The bandgap is 0 eV for NbNi2Al, 0 eV for NiAl, 0 eV for HfNi2Sn and 0.38 eV for ScNiSb.